| Material | $E_g$ (eV) |
|---|---|
| BaCdGeS4 | 2.58 |
| Cd2GeO4 | 3.15 |
| GeV4S8 (F-43m) | 0.3 |
| Cs2CdGe3S8 | 3.38 |
| Co2Ge | 0 |
| Ta5Ge3 | 0 |